Eg(Cs₂KBiCl₆) = 3.35 eV. BiOBr0.625I0.375 is a semiconductor whose energy gap is approximately 1.84 eV. Mg3Sb1.5Bi0.5 (Eg = 0.28 eV) is a narrow-gap material. The accepted value for the energy gap of bismuth germanate is around 4.1 eV. Bi₂BrIO₂ possesses an energy gap of about 1.86 eV. BiZn₂VO₆'s energy gap is approximately 2.4 eV. The energy gap of Bi₂K is 0 eV, as it is metallic. Take the energy gap of RbBiGeS₄ to be about 2.23 eV. Consider Bi₂W₂O₉, which has an energy gap of approximately 3.0 eV. It takes 0.22 eV to lift an electron across the energy gap of Bi₂Te₂S.